Tl2Hg3S4 is a semiconductor whose bandgap is about 2.05 eV. The bandgap of Tl2GeTe5 is around 0.17 eV. Another example is CdTl2Se4, with a bandgap of approximately 0.84 eV. Tl2Te3 has a bandgap of about 0.7 eV.